Laboratory data

| formula | value [at.%], measured |
|---|---|
| Mn5Si3 (P63/mcm, 295 K): Share of the 6g metal sites occupied by Fe in Mn3Fe2Si3 (40% of Mn replaced by Fe; a random distribution would give 40%) | 15.6 |